barium divanadate (Ba2V2O7)
Forbidden gap: 3.09 eV

manganese(II) metavanadate (MnV2O6)
Forbidden gap: 1.31 eV

Lu0.5Er0.5VO4
Forbidden gap: 3.68 eV

zinc metavanadate
Forbidden gap: 2.09 eV

NdVO4 (zircon)
Forbidden gap: 3.72 eV

potassium vanadium trioxide
Forbidden gap: 3.1 eV

Pb2V2Se2O11
Forbidden gap: 2.39 eV

vanadium triiodide (VI3)
Forbidden gap: 0.7 eV

DyV2BiO8
Forbidden gap: 2.66 eV

Ti0.993V0.007O2
Forbidden gap: 3.18 eV